BaTeO3 (P21/m) ($E_g$ = 3.7 eV) is a wide-gap material.

It takes 0.24 eV to lift an electron across the forbidden gap of Ca2Os2O7.